Take the gap of Ba1.812H2.618Br to be 3.1 eV.

CeIrGe3 is metallic, so its gap is 0 eV.

The gap of Hg2GeTe4 (0.4 eV) is narrower than that of Li2CdGeSe4 (2.5 eV).

What is the gap of CsSn0.66Ge0.34Br3? It is approximately 1.9 eV.

SrPt4Ge12 has a gap of 0 eV. It is a metal.